For MnPt, the band gap is zero. With a band gap of approximately 2.16 eV, Cs₂PtCl₆ is a semiconductor.